KSb5S8's forbidden gap is 1.82 eV.

The forbidden gap in Sr3.00N0.92O0.060Sb1.00 amounts to approximately 1.15 eV.

Consider Cs4MnSb2Cl12, which has a forbidden gap of 2.98 eV.

Sb4Cl2O5 exhibits a forbidden gap of 3.4 eV.

CuSbPbS1.5Se1.5 has a forbidden gap of 1.06 eV.

BaGa2Sb2 is characterized by a forbidden gap of 0.35 eV.